- Pt (Fm-3m, polycrystal): Slope da/dx of the cubic lattice constant of fcc Pt(1-x)Mg(x) against the Mg mole fraction x, from a linear fit within the solid solution (up to about 3.4 at.% Mg, a = 392.34 pm at x = 0); negative means that Mg contracts the lattice, here by about 0.05 pm per at.% Mg: value (lab-measured) -5.109 pm per unit mole fraction of Mg